For Zn0.07Cd0.93S, the bandgap is 2.5 eV.

Take the bandgap of Li4CdGe2S7 to be 3.6 eV.

Rb2CdP2Se6 is known to have a bandgap of 2.58 eV.

Another example is Cd2P3Cl, with a bandgap of 1.87 eV.